For Cu0.11Li0.89GaO2, the band gap is approximately 3.0 eV.

Chromium trioxide is a semiconductor whose band gap is 2.0 eV.

With a band gap of around 1.21 eV, YMn2O5 is a semiconductor.

Sr2V2Se3O13 has a 2.96 eV band gap.

Take the band gap of lithium platinate to be 2.3 eV.

Magnesium metasilicate exhibits a band gap of about 8.8 eV.